Band-gap energy
- Li2BaSnS4: 3.07 eV
- HgSO4: 4.13 eV
- Ho2S3: 2.58 eV
- BaS: 3.8 eV
- KBiP2S6: 2.3 eV
- Pb3.0SBr2.6I1.5: 2.33 eV